Zn3P2
Energy gap: 1.5 eV

NaGe3P3
Energy gap: 2.06 eV

Ag6PS5Cl
Energy gap: 2.01 eV

LiCdP
Energy gap: 1.3 eV

TlSbP2S6
Energy gap: 2.34 eV

RuPAs
Energy gap: 0.8 eV

Ag5P(S2Cl)2
Energy gap: 2.71 eV

IrP2
Energy gap: 1.1 eV

Ni2P
Energy gap: 0 eV

Ga0.51In0.49P
Energy gap: 1.9 eV